Some typical values of the band gap are 0.8 eV for Rh2S3, 0 eV for U2SnRh2, 0 eV for GdRh2Si2 and 0 eV for RhTe2.